It takes 2.47 eV to lift an electron across the energy gap of Cs3Bi0.96Sb1.04Br9.

The energy gap of indium(III) antimonide (0.17 eV) is narrower than that of Sr₂InSbO₆ (4.2 eV).

It takes around 5.0 eV to lift an electron across the energy gap of Sr(SbO₃)₂.

For TiIrSb, the energy gap is about 2.4 eV.

GaAs0.25Sb0.75 (E_g = 0.68 eV) is a semiconductor.

Gd₂InSbO₇ is a semiconductor. Its energy gap is about 2.9 eV.

Tantalum diantimonide (TaSb₂) is a metallic conductor, and has no energy gap.

How wide is the energy gap in Bi(SbTe₂)₃? It's around 0.17 eV.

OsSbS is a semiconductor. Its energy gap is about 1.2 eV.